For LiInO2, Eg = 4.0 eV.

It takes about 9.4 eV to lift an electron across the band gap of Al2SiO5.

Mg3(VO4)2 possesses a band gap of around 3.85 eV.

La2CoIrO6 is characterized by a band gap of 0.26 eV.